Reported measurements

[experimental] LiY0.99Ho0.01F4 (I41/a, doped, scheelite): splitting of 5I8 ground doublet Gamma34 (0 cm-1) per uniaxial stress in (001) plane, 30.7 deg from a axis: value = 0.67 cm-1/100MPa